The band gap is 1.86 eV for ZnLa₂Se₄, 1.2 eV for NiPSe₃, 0 eV for TaSe₂ and 1.42 eV for Pb₂GeSe₄.